CsHfCuSe3
Forbidden gap: 1.2 eV

CCdTS
Forbidden gap: 1.38 eV

Ba3In2Cu2Se2O5
Forbidden gap: 1.32 eV

Cu0.55Ag0.4InTe2
Forbidden gap: 0.89 eV

gadolinium copper oxide (Gd2CuO4)
Forbidden gap: 1.41 eV

CuPb13Sb7S24
Forbidden gap: 1.44 eV